The gap of lanthanum dititanate is approximately 3.8 eV.

LaAl3Au has no gap: it is a metal.

La3Ir4Sn13 is a metal, with no gap.

$E_g$(La2CuSbS5) = 2.06 eV.